Experimental results

compound & method & value [1e-8 Ohm m] \\
\hline
Na (Im-3m, 303 K): Electrical resistivity of bcc sodium at 303 K under a pressure of 0.245 GPa; pressure lowers it from about 5e-8 Ohm m at zero pressure & experiment & 4.202 \\
Rb (Im-3m, 273.15 K): Resistivity of solid bcc Rb at 273.15 K under 0.098 GPa of hydrostatic pressure (uniform compression, not biaxial strain); compression lowers it from 12.71e-8 Ohm m at zero pressure in the same run & experiment & 10.6 \\
Rb (Im-3m, 303 K): Resistivity of solid bcc Rb at 303 K under 0.98 GPa of hydrostatic pressure (uniform compression, not biaxial strain); compression lowers it from 13.28e-8 Ohm m at zero pressure & experiment & 4.43 \\
Na (Im-3m, 20 K): Ideal (phonon) resistivity of hcp Na at 20 K, lower than the 0.0165e-8 Ohm m of bcc Na at the same temperature; pure-phase values extracted from resistance measured on partly transformed bcc/hcp samples & experiment & 0.0103 \\
Na (Im-3m, 52 K): Ideal (phonon) resistivity of hcp Na at 52 K, lower than the 0.3475e-8 Ohm m of bcc Na at the same temperature; pure-phase values extracted from resistance measured on partly transformed bcc/hcp samples & experiment & 0.311 \\
Rb (Im-3m, 303 K): Resistivity of solid bcc Rb at 303 K under 0.098 GPa of hydrostatic pressure (uniform compression, not biaxial strain); compression lowers it from 13.28e-8 Ohm m at zero pressure & experiment & 10.74 \\